{"formula": "Ca2CuO2Cl2 (I4/mmm, tetragonal K2NiF4-type, 300 K)", "source": "lab-measured", "unit cell": "a = 3.867 Å, c = 15.041 Å"}
{"formula": "C4H7N8NaO3 (P-1, 298 K)", "source": "lab-measured", "unit cell": "10.25 Å³ per atom"}
{"formula": "Ba0.5Sr1.5Mg2Fe12O22 (R-3m, Y-type hexaferrite, hexagonal setting)", "source": "lab-measured", "unit cell": "a = 5.8 Å, c = 43 Å"}
{"formula": "TiB2 (P6/mmm)", "source": "lab-measured", "unit cell": "a = 3.031 Å, c = 3.238 Å, 8.59 Å³ per atom"}